{"formula": "Hf0.5Nb0.5B2 (P6/mmm)", "source": "lab-measured", "unit cell": "a = 3.12 Å, c = 3.4 Å"}
{"formula": "K3BiS3 (P213, powder, 298 K)", "source": "lab-measured", "unit cell": "a = 9.44 Å"}
{"formula": "Cu2OSeO3 (P213, powder, cubic P2_13, 300 K)", "source": "lab-measured", "unit cell": "a = 8.92 Å"}
{"formula": "Ag3O4 (P21/c)", "source": "lab-measured", "unit cell": "a = 3.58 Å, b = 9.21 Å, c = 5.68 Å"}
{"formula": "PW2O8 (P212121)", "source": "lab-measured", "unit cell": "a = 5.29 Å, b = 6.57 Å, c = 17.35 Å, 13.7 Å³ per atom"}
{"formula": "LaS0.513Se0.487F (P4/nmm)", "source": "lab-measured", "unit cell": "a = 4.09 Å, c = 7.06 Å"}
{"formula": "HoCo2Ge2 (I4/mmm, powder)", "source": "lab-measured", "unit cell": "a = 3.96 Å, c = 10.05 Å"}
{"formula": "Zn(ReO4)2 (P-3m1, 295 K)", "source": "lab-measured", "unit cell": "c = 6.16 Å"}
{"formula": "LaIrSi3 (I4mm, powder, BaNiSn3-type tetragonal, 300 K)", "source": "lab-measured", "unit cell": "a = 4.28 Å, c = 9.83 Å"}
{"formula": "La0.95Ce0.05Br1.5I1.5 (Cmcm, 295 K)", "source": "lab-measured", "unit cell": "a = 4.33 Å, b = 13.56 Å, c = 9.7 Å"}
{"formula": "Ge0.97Ti0.02Bi0.02Te (R3m, doped, rhombohedral, hexagonal setting, 300 K)", "source": "lab-measured", "unit cell": "a = 4.16 Å, c = 10.65 Å"}
{"formula": "C9H7N2O (P-1, 293 K)", "source": "lab-measured", "unit cell": "9.6 Å³ per atom"}